For ZnSnAs2, E_g = 0.7 eV.

The accepted value for the band gap of Tl2Sn(AsS3)2 is around 1.68 eV.

The band gap in Li2MnSn3S8 amounts to around 1.28 eV.

How wide is the band gap in Cu4SnS4? It's approximately 0.92 eV.

The band gap of KSnAs (0.65 eV) is narrower than that of Sn4Se3S (0.94 eV).